The valence and conduction bands of magnesium metagermanate (MgGeO3) are separated by approximately 5.68 eV. It takes 1.65 eV to lift an electron across the forbidden gap of titanium(III) oxybromide (TiOBr). Cu2WO4 possesses a forbidden gap of approximately 1.97 eV. Arsenious oxide (As2O3) is a wide-gap material whose forbidden gap is 4.0 eV. It takes 2.02 eV to lift an electron across the forbidden gap of Ni0.5Zn0.5Fe2O4. For Bi2ZnOB2O6, the forbidden gap is 3.03 eV. The forbidden gap of zirconium pyrovanadate is 2.05 eV. For uranium trioxide (UO3), the forbidden gap is around 2.3 eV. Dysprosium orthoniobate (DyNbO4) (Eg = 4.93 eV) is a wide-gap material. Copper tungstate has a 2.3 eV forbidden gap.